Energy gap
- BaZr0.9999Bi0.0001O3: 4.9 eV
- diantimony tetroxide: 3.26 eV
- trisilver arsenate: 1.55 eV
- Nb8Cu2O21: 1.65 eV